Ba5In4Te4S7 is known to have an energy gap of 2.13 eV.

How wide is the energy gap in BaZr0.999Bi0.001O3? It's 4.9 eV.